Na3SbS4 (I-43m, powder): Lowest Se content y in Na3SbS4-ySey, sampled in steps of 0.5, at which the room-temperature structure is cubic I-43m; at y = 0.5 and below it is tetragonal P-42(1)c, so the boundary lies between y = 0.5 and 1 (12.5 to 25% of S replaced) | experimental | value 1 Se atoms per formula unit
AgBiSe2 (R-3m): Limiting selenium content y in AgBiSe(y)S(2-y) for the intermediate rhombohedral phase: Se-richer samples go hexagonal to rhombohedral to cubic on heating, while S-richer samples go straight from hexagonal to cubic | experimental | value 0.8 Se atoms per formula unit